Laboratory data

- DyFe6Sn6 (Cmcm, powder, for Fe, 3.6 K): ordered moment (experimental) 2.6 μB
- Ba2CoGe2O7 (P-421m, melilite type, orthorhombic Cmm2 description, for Co, 0 K): ordered moment (experimental) 2.81 μB
- TbCo2Si2 (I4/mmm, polycrystal, for Tb, 4.2 K): ordered moment (experimental) 8.8 μB
- NiO (R-3m, powder, for Ni, 2 K): ordered moment (experimental) 1.94 μB